The band gap in CsSmGeSe₄ amounts to about 2.2 eV.

The conduction band of Cs₅Cu₃Cl₆I₂ lies 3.74 eV above its valence band.